Values from experiment

formula, source, unit cell
"Fe2O3 (R-3c, powder, corundum-type alpha, hexagonal setting)", lab-measured, c = 13.744 Å
"C4H5F2NO2 (P21/c, 293 K)", lab-measured, "a = 9.27 Å, b = 5.338 Å, c = 10.816 Å"
ZrMn6Sn5.6In0.4 (P6/mmm), lab-measured, "a = 5.444 Å, c = 8.986 Å"
DyAl3Cl12 (P3112), lab-measured, "a = 10.492 Å, c = 15.636 Å, 31.05 Å³ per atom"
Ga2Se3 (Cc), lab-measured, c = 6.66 Å
Pb2CCl2O3 (P4/mbm), lab-measured, "a = 8.16 Å, c = 8.883 Å, 18.48 Å³ per atom"
"LiFeP2H2O6 (I-42d, 293 K)", lab-measured, "a = 10.594 Å, c = 9.971 Å, 11.66 Å³ per atom"
"KC5P2O9N2H13 (P-1, 295 K)", lab-measured, 9.85 Å³ per atom
"BaTeWO5F2 (P21/c, 293 K)", lab-measured, 15.17 Å³ per atom
"Ca2HN (Fd-3m, powder, 295 K)", lab-measured, a = 10.138 Å
"TiFe2Al (Fm-3m, polycrystal)", lab-measured, a = 5.881 Å
TaSbO4 (Pnna), lab-measured, "a = 4.916 Å, b = 11.78 Å, c = 5.542 Å, 13.37 Å³ per atom"
"SrTiO3 (Pm-3m, film)", lab-measured, a = 3.916 Å
"K2Cr2O7 (C2/c, 293 K)", lab-measured, 16.30 Å³ per atom
B2F4 (P21/c), lab-measured, b = 6.53 Å
"HfMoTaRu (Pm-3m, B2 (CsCl type))", lab-measured, a = 3.216 Å
Ti5Sn3 (P63/mcm), lab-measured, "a = 8.047 Å, c = 5.451 Å"
"C8H14NiO12 (P-1, 298 K)", lab-measured, 9.01 Å³ per atom
"C30H16N9 (P-1, 293 K)", lab-measured, "a = 7.287 Å, b = 7.755 Å, c = 13.13 Å"
Zn0.99Mg0.01O (P63mc), lab-measured, "a = 3.249 Å, c = 5.21 Å"
CeRu4P12 (Im-3), lab-measured, a = 8.038 Å
"MgMoN2 (P63/mmc, 298 K)", lab-measured, "a = 2.911 Å, c = 10.55 Å, 9.68 Å³ per atom"
Nb2Co3Ga (P63/mmc), lab-measured, c = 7.892 Å
V6O13 (C2/m), lab-measured, 11.43 Å³ per atom
ZrSe3 (P21/m), lab-measured, "a = 5.411 Å, b = 3.749 Å, c = 9.44 Å"
Tm2Si2O7 (P-1), lab-measured, 11.70 Å³ per atom
"Ba2Bi2O5 (P21/c, powder)", lab-measured, "a = 7.341 Å, b = 7.579 Å, c = 6.072 Å"
"TbNiH3SO7 (Pnma, 223 K)", lab-measured, "a = 7.044 Å, b = 7.242 Å, c = 10.333 Å, 10.14 Å³ per atom"
Sr4Re2NiO12 (R-3m), lab-measured, "a = 5.531 Å, c = 26.7 Å, 12.41 Å³ per atom"
KCl0.05Br0.95 (Fm-3m), lab-measured, a = 6.585 Å
"Li2Si3O7 (Pbcm, 298 K)", lab-measured, "a = 5.997 Å, b = 4.869 Å, c = 19.648 Å, 11.95 Å³ per atom"
"YbBr2 (Pbca, 293 K)", lab-measured, b = 13.832 Å